| Compound | Band-gap energy (eV) |
|---|---|
| tantalum phosphide (TaP) | 0 |
| Nb₃P | 0 |
| manganese selenophosphate (MnPSe₃) | 2.27 |
| cadmium tetraphosphide (CdP₄) | 1.0 |